Table 2. Band gap of some solids
Material	$E_g$ (eV)
RhV3	0
V2O5	2.24
VN	0
CsVO3	3.1